Cd₂P₃I is known to have a gap of about 1.74 eV.

With a gap of approximately 2.09 eV, Ag₇PbP₃S₁₂ is a semiconductor.

$E_g$(P (black)) = 0.3 eV.

OsP₂ has a gap of 1.2 eV.